Hg3Te2UCl6 is known to have a bandgap of 2.6 eV.

Another example is Bi2TeSe2, with a bandgap of 0.25 eV.

Pb0.975Na0.025Se0.5S0.25Te0.25 is a narrow-gap material. Its bandgap is around 0.28 eV.

Mn3TeO6 has a wider bandgap (2.6 eV) than CsZnGdTe3 (2.12 eV).

Another example is ThTeO, with a bandgap of 1.45 eV.